For BiAgOS, $E_g$ = 1.5 eV. SrLa2Ti3O10 is a wide-gap material whose forbidden gap is 3.14 eV. Consider calcium niobium oxynitride, which has a forbidden gap of around 2.0 eV. The forbidden gap in La2MoO6 amounts to 3.65 eV.